[experimental] Ba5Nb4O15 (P-3m1, polycrystal, 89% dense): Activation energy of grain-interior ionic conduction in wet air (350-550 degC) with a nominal 1.0 mol% Zr substituted for Nb; lower than the 0.77 eV of the undoped ceramic: value = 0.6 eV
[experimental] Sb2Se3 (Pnma, film): Depth below the conduction band minimum of electron trap E1 in Se-poor Sb2Se3, assigned to the Se vacancy on the site the authors call Se2 (assignment by comparison with earlier DFT and DLTS; site coordination not stated): value = 0.288 eV
[experimental] FeBr2 (P-3m1, film, 1 layer): Depth of the topmost (Fe 3d) valence band below the Fermi level in one-layer FeBr2 on Bi(111), positive meaning below. It is the same as in a four-layer film, so the sheet stays insulating down to one layer. This is a band position, not the band gap: value = 2.2 eV
[experimental] CdSe (P63mc, film, 20 K): Free-exciton band-edge emission energy at 20 K of CdSe in the zinc-blende phase instead of wurtzite (absolute value; the exciton is bound by about 16 meV): value = 1.741 eV
[experimental] LiIO3 (P63): Activation energy of the mobility of the ionic charge carriers (Frenkel defects, Li vacancies and interstitials not told apart) in alpha-LiIO3; a migration barrier, not a formation energy: value = 0.36 eV
[experimental] MoSe2 (P63/mmc): Depth below the conduction band minimum (Ec - Et, positive = deeper in the gap) of the electron trap assigned to the Se vacancy's (0/-1) charge transition level in bulk 2H-MoSe2; DLTS activation energy, with the defect identified by comparison with DFT levels: value = 0.15 eV
[experimental] Al (Fm-3m): Migration energy of a vacancy in pure fcc Al (barrier for one jump, positive), experimental value quoted from a data compilation; uncertainty 0.03 eV: value = 0.61 eV
[experimental] CdTe (F-43m): Photon energy of the absorption band assigned to photoionisation of the neutral Ge donor on the Cd site in CdTe (electron lifted from the Ge 0/+ level to the conduction band); an optical band position, not a thermal level; dilute doping: value = 1.36 eV
[experimental] GaSe (P63/mmc): Energy of the acceptor level in In-doped GaSe, measured upward from the valence band maximum: value = 0.21 eV
[experimental] CdTe (F-43m, 300 K): Depth of the Li acceptor level (Li on a Cd site) above the valence-band maximum of CdTe, taken as the band gap less the energy of the Li-related optical transition at 300 K: value = 0.058 eV
[experimental] RbCaF3 (Pm-3m): Photon energy at the peak of the F-centre optical absorption band (one electron trapped at a single F vacancy) in irradiated RbCaF3; an absolute transition energy inside the band gap, not a shift of the gap; temperature and defect concentration not stated: value = 3.02 eV
[experimental] WS2 (P63/mmc, 3-layer polytype, film, 2 layers, 12 K): Energy of the direct A exciton (1s, the higher of two split components) in a WS2 bilayer with 3R (AB) stacking, against 2.103 eV for a bilayer with 2H (AA') stacking: 3R stacking lowers it by about 4 meV. This is an exciton energy, not the indirect band gap: value = 2.099 eV
[experimental] Sn (Fd-3m): Trigonal shear deformation potential d of the Gamma8+ band edge of zero-gap alpha-Sn (Bir-Pikus convention, tensile strain positive). It sets the gap at Gamma under (111) biaxial or [111] uniaxial strain as (2/sqrt3) x d x (strain along [111] minus strain in the (111) plane); negative d means in-plane tension opens a gap and in-plane compression makes the bands overlap: value = -4.1 eV
[experimental] SnSe2 (P-3m1, nanostructure, 5 layers): Photon energy of the excitonic absorption feature (local transmittance minimum, above the indirect gap) of a 5-layer SnSe2 flake; it moves to higher energy as layers are added: value = 2.18 eV
[experimental] GaSe (P63/mmc): Height above the valence band top of the deep acceptor level that governs hole transport in As-doped p-type GaSe, from Hall effect measurements (positive is into the gap; As amount and site not stated): value = 0.54 eV
[experimental] LaGaO3 (R-3c, powder): Sum of cation-vacancy formation and migration energies (approximate) in Sr- and Mg-doped LaGaO3 (La0.9Sr0.1Ga0.9Mg0.1O2.9): activation energy of bulk La tracer diffusion at the high end of 900-1400 C. La, Sr and Mg give similar values, so the authors propose a cluster of A-site, B-site and O vacancies rather than an isolated La vacancy: value = 4.5 eV
[experimental] GaAs (F-43m, zincblende): band gap deformation potential: value = -9.5 eV
[experimental] Cu (Fm-3m, fcc): vacancy formation energy, literature experimental value: value = 1.28 eV
[experimental] ZnSnP2 (I-42d, powder): Band gap of partly disordered ZnSnP2, with Zn/Sn long-range order parameter 0.54 (1 = perfect chalcopyrite order, 0 = random), grown at a cooling rate of 640 °C/h; down from 1.60 eV at order parameter 0.94: value = 1.37 eV
[experimental] ZnSe (F-43m): Position of the deep level that dilute Cu doping introduces in ZnSe (the centre behind the red Cu emission), as an energy above the valence-band maximum (positive means up into the gap): value = 0.68 eV
[experimental] SiO2 (P3221): Peak photon energy of the optical absorption band, inside the quartz band gap, due to the neutral Al-on-Si hole centre [AlO4]0 (dilute Al); read as the vertical (0/-1) level above the valence-band top, not the band gap itself: value = 2.9 eV
[experimental] ZnSnP2 (I-42d): Band gap of slowly cooled ZnSnP2 with Zn and Sn ordered in the chalcopyrite pattern; it falls to 1.25 eV as faster cooling disorders Zn and Sn towards sphalerite: value = 1.64 eV
[experimental] Fe (Im-3m): Formation enthalpy of one Fe monovacancy in ferromagnetic bcc iron (positive: energy cost of creating the vacancy), ±0.2 eV: value = 2 eV
[experimental] PbClF (P4/nmm): Migration enthalpy (hopping barrier, not a formation energy) assigned to the F vacancy jumping within the fluoride layer, perpendicular to c, in PbFCl with a trace of Bi: value = 0.53 eV